Forbidden gap
- Pb₂Ge(SeO₃)₄: 4.1 eV
- SnSe0.9Te0.1: 0.76 eV
- LiGaSe₂: 3.57 eV
- Ga0.4In1.6Se3: 2.04 eV
- CuSeO₃: 3.9 eV
- Ga0.8In1.2Se3: 2.19 eV
- Cu₆GeWSe₈: 1.59 eV
- BeSe: 4.2 eV
- CsZnErSe₃: 2.63 eV
- LaS0.513Se0.487F: 2.35 eV